Measured properties

formula	unit cell (experimental)
Na2GeO3 (Cmc21)	a = 10.85 Å, b = 6.21 Å, c = 4.91 Å, 13.78 Å³ per atom
CoCu2SiS4 (I-42m)	a = 5.264 Å, c = 10.316 Å, 17.87 Å³ per atom
CeZnAl3 (I4mm, tetragonal BaNiSn3-type, 300 K)	a = 4.261 Å, c = 11.004 Å
C30H14Br2N9 (P-1, 293 K)	12.31 Å³ per atom
C12H9S (P21/c, 90 K)	9.52 Å³ per atom
Ga2Se3 (Cc)	24.56 Å³ per atom
CsK2HoP2O8 (P-3m1, 293 K)	a = 5.66 Å, c = 8.096 Å, 16.04 Å³ per atom
HgMn7O12 (Pnn2, powder, orthorhombic polar charge-ordered 134-perovskite, 100 K)	a = 7.223 Å, b = 7.325 Å, c = 7.585 Å
Fe3H6PbS2O14 (R-3m)	a = 7.306 Å, c = 33.675 Å, 9.98 Å³ per atom
CuAu (P4/mmm)	a = 2.8 Å, c = 3.67 Å
Ba2MgSi2O7 (C2/c, powder)	a = 8.417 Å, b = 10.719 Å, c = 8.45 Å
Sr0.999La0.001TiO3 (Pm-3m, 297 K)	a = 3.905 Å
NaVGe2O6 (C2/c, 295 K)	a = 9.96 Å, b = 8.853 Å, c = 5.486 Å
C16H14N4NiO6S4 (P-1, 173 K)	11.37 Å³ per atom
LuPdBi (F-43m, half-Heusler (MgAgAs type), 295 K)	a = 6.568 Å
SnPSe3 (P21/c, 293 K)	a = 6.808 Å, b = 7.682 Å, c = 11.667 Å